Band gap
- CdAs2: 1.0 eV
- Ba2Cd2Cu2S5: 2.21 eV
- CsCdTmTe3: 2.01 eV
- CdIn2Se4 (α): 1.51 eV
- CdGaInS4: 2.58 eV
- SrCd2P2: 1.29 eV
- YbCdSn: 0 eV
- Eu(CdP)2: 1.23 eV
- Pb0.1Cd0.9I2: 2.96 eV
- Li2CdGeS4: 3.15 eV